Measured properties

formula & method & formation enthalpy [kJ/mol] \\
\hline
YH2 (Fm-3m) & experiment & -225 \\